The forbidden gap is 1.15 eV for Sr3.00N0.92O0.060Sb1.00 and 1.9 eV for ZrIrSb.